[experimental] KBr (Fm-3m): longitudinal speed of sound = 3.1 km/s